- SnTe (Fm-3m): Solubility limit of Cu added to Sn-deficient Sn0.972Te (about 1.4 at% cation vacancies), annealed at 820 K; the lattice constant rises almost linearly with Cu up to about this content and then levels off: value (experimental) 2.3 at% Cu